The forbidden gap in LaFS0.81Se0.19 amounts to about 2.53 eV.

The forbidden gap in Sr2FeGe2S6O amounts to about 2.24 eV.

For Tl3Bi3(PS4)4, Eg = 1.88 eV.

Ge2SeS is known to have a forbidden gap of 1.28 eV.

Ta3PbS6 is a metallic conductor, and has no forbidden gap.

The valence and conduction bands of PbTe0.6Se0.35S0.05 are separated by around 0.31 eV.

K2Ag2Sn2S6 is characterized by a forbidden gap of 2.43 eV.

Mercury indium sulfide's forbidden gap is approximately 2.0 eV.

What is the forbidden gap of Pu3S4? It is around 0.5 eV.

Take the forbidden gap of PrSF to be 2.6 eV.